The band gap in In0.7Ga0.3As amounts to approximately 0.58 eV. The accepted value for the band gap of Hg₇InS₆Cl₅ is 2.54 eV. It takes 4.28 eV to lift an electron across the band gap of Ba₂InO₃F. Take the band gap of CaIn₂S₄ to be approximately 1.98 eV. URhIn₅ is a metal, with no band gap. E_g(Ag0.5In0.5ZnS2) = 1.95 eV.